The forbidden gap is 0 eV for BaPb3 and 0 eV for lead.